CaFe4Sb12 is metallic, so its band gap is 0 eV. For Pb5Sb8S17, $E_g$ = 1.5 eV. Rb7Sb3Cl16 is a wide-gap material. Its band gap is 3.27 eV. The band gap in CsHgSbSe3 amounts to around 1.65 eV. The accepted value for the band gap of Na2CuSbS3 is 1.8 eV. The band gap of Ga0.75In0.25Sb is 0.5 eV. Rb3Ta2AsS11 is a semiconductor. Its band gap is about 2.21 eV. With a band gap of 3.63 eV, SrZnGeS4 is a wide-gap material. The band gap of La5Cu6O4S7 is 2.0 eV. The accepted value for the band gap of HgTlS2 is 1.28 eV.